Table 5. Energy gap of some solids
Material	$E_g$ (eV)
EuErCuS3	1.93
EuMn2P2	0.68